Measured properties

YbNi4P2 (P42/mnm, of the Yb moments, by ac susceptibility, on a polycrystal, for Yb) | experimental | Curie temperature 0.17 K
Bi2Ho6Mn (P-62m, of the Ho moments, by neutron diffraction, for Ho) | experimental | Curie temperature 200 K
Nd4Sb3 (I-43d, roughly, by magnetisation measurements, on a polycrystal) | experimental | Curie temperature 72 K
Fe3N (P6322) | experimental | Curie temperature 575 K